- GaAs0.18P0.82 (F-43m, 300 K): highest zone-centre phonon (measured) 360 cm⁻¹
- NaAlH4 (I41/a): highest zone-centre phonon (measured) 1762 cm⁻¹
- SrCrO4 (P21/c): highest zone-centre phonon (measured) 970 cm⁻¹
- MnWO4 (P2/c): highest zone-centre phonon (measured) 885 cm⁻¹
- NdSb (Fm-3m): highest zone-centre phonon (measured) 136.3 cm⁻¹
- NaAuSe2 (P21/c, powder): highest zone-centre phonon (measured) 236 cm⁻¹
- Na2FeH4C5(N2O)3 (Pnnm): highest zone-centre phonon (measured) 3630 cm⁻¹
- KO2 (I4/mmm): highest zone-centre phonon (measured) 1146 cm⁻¹